| Compound | Band gap (eV) |
|---|---|
| NaSn0.5Mn0.5S2 | 0.7 |
| Eu₂MnGe₂S₆O | 2.34 |
| ErMn₆Sn₆ | 0 |
| LaOMnAs | 1.07 |
| NiMoO₄ (C2/m) | 2.2 |
| molybdenum digermanide (MoGe₂) | 0 |